For MgSnN2, the energy gap is 2.3 eV. Mg3P2 has an energy gap of 1.6 eV. It takes 0.26 eV to lift an electron across the energy gap of CaMgSi. MgTi2(PO5)2 exhibits an energy gap of around 3.37 eV.